Band-gap energy
- dicalcium silicide: 0.9 eV
- calcium niobium oxynitride: 2.0 eV
- CaZn2N2: 1.9 eV
- Ca5(PO4)2(SiO4): 5.16 eV
- CaMnBi2: 0 eV
- calcium metatantalate: 4.0 eV
- CaPd2P2: 0 eV
- calcium pyroniobate (Ca2Nb2O7): 4.3 eV
- dicalcium cuprate (Ca2CuO3): 1.7 eV
- Ca3GeO: 0.8 eV